| Compound | Band gap (eV) |
|---|---|
| Mo | 0 |
| Mo0.5Ru0.5 | 0 |
| MoWS4 | 1.4 |
| Sr2CaMoO6 | 2.7 |
| YMo6Se8 | 0 |
| AgLu(MoO4)2 | 3.08 |